As measured, BaB2O4 (R3c, 163 K) is found to have a unit cell of a = 12.53 Å, c = 12.657 Å, 13.66 Å³ per atom.
Na6TlSb4 (C2/c) was studied experimentally, and its unit cell equals 28.59 Å³ per atom.